Laboratory data

- Ba5Ta4O15 (P-3m1, powder, 293 K): Nb occupancy of the 2c octahedral site (next to the vacant layer) in Ba5TaNb3O15, where 75% of Ta is replaced by Nb; a random distribution would give 0.75, so Nb prefers this site: value (lab-measured) 0.858 site fraction
- Sb2Te3 (R-3m): Fraction of the central 3-fold anion site (3a) still occupied by Te in Sb2Te2.64Se0.36, the rest being Se (1 in pure Sb2Te3; 0.88 if Se were spread at random over both anion sites): value (lab-measured) 0.691 site fraction